Consider boron phosphide (BP), which has a band gap of 2.0 eV.

Another example is KSbP2S6, with a band gap of approximately 2.9 eV.

Aluminium phosphate (AlPO4)'s band gap is approximately 8.1 eV.

The band gap of yttrium phosphate is 8.1 eV.

The accepted value for the band gap of UFe4P12 is 0.05 eV.

BaPtP has a band gap of 0 eV. It is a metal.

CeFe4P12 possesses a band gap of 0.13 eV.

Rb4GeP4S12 is a semiconductor. Its band gap is approximately 3.0 eV.

With a band gap of 8.27 eV, lutetium orthophosphate is an insulator.

For Cs4GeP4Se12, the band gap is 2.0 eV.